With a gap of around 5.0 eV, NaSb3F10 is a wide-gap material.

Sr(SbO3)2 is known to have a gap of 5.0 eV.

$E_g$(Ce3Pt3Sb4) = 0.08 eV.

Cs3(Sb0.43Bi0.57)2Br9 ($E_g$ = 2.11 eV) is a semiconductor.